Values from experiment

C10H5Ag2N3O4 (Cc, 298 K) | experimental | unit cell 11.31 Å³ per atom
TaO2 (I41/a) | experimental | unit cell a = 13.32 Å, c = 6.12 Å, 11.31 Å³ per atom